Experiment gives SnS (Pnma, film, layered SnS, optical transmission and reflection) a band gap of 1.11 eV.
Experiments find that Tl2CdSnSe4 (I-42m, optical) has a band gap of 1.39 eV.